{"formula": "HoFe9Mo3 (I4/mmm, for Ho, 6 K)", "source": "measured", "ordered moment [μB]": 6.4}
{"formula": "USeO (P4/nmm, at 4.2 K, for U)", "source": "measured", "ordered moment [μB]": 2.2}
{"formula": "ErCo2B2C (I4/mmm, for Er)", "source": "measured", "ordered moment [μB]": 6.8}
{"formula": "CsVBr3 (P63/mmc, for V)", "source": "measured", "ordered moment [μB]": 1.9}
{"formula": "Ru2FeSn (Fm-3m, powder, for Ru, 15 K)", "source": "measured", "ordered moment [μB]": 0.4}
{"formula": "CoTiO3 (R-3, powder, ilmenite, for Co, 1.5 K)", "source": "measured", "ordered moment [μB]": 3.1}
{"formula": "Co2FeSi (Fm-3m, L2_1 full Heusler, for Co, 300 K)", "source": "measured", "ordered moment [μB]": 1.2}
{"formula": "TbP (Fm-3m, give or take 0.23, at 1.5 K, by neutron diffraction, on a single crystal, for Tb)", "source": "measured", "ordered moment [μB]": 6.7}